MnSb₂S₄
Band gap: 1.0 eV

MnSi
Band gap: 0 eV

Pr0.5Sr0.5MnO3
Band gap: 0.3 eV

BaMnSnS₄
Band gap: 1.9 eV

Mn₂As₄H₃₂S₁₆N₈
Band gap: 2.31 eV

Mn₃TeO₆
Band gap: 2.6 eV

Mn₃Si
Band gap: 0 eV

Cu₂MnAl
Band gap: 0 eV

Mn₃P
Band gap: 0 eV

CaMnO₃
Band gap: 1.55 eV